Bandgap
- dysprosium orthovanadate (DyVO4): 3.72 eV
- dysprosium (Dy): 0 eV
- dysprosium orthochromite: 3.28 eV
- dierbium trisulfide (Er2S3): 2.58 eV
- CeErS3: 1.3 eV
- Lu0.5Er0.5VO4: 3.68 eV
- EuErCuSe3: 1.79 eV
- erbium metal: 0 eV
- cesium europium chloride: 2.91 eV
- EuV2BiO8: 2.64 eV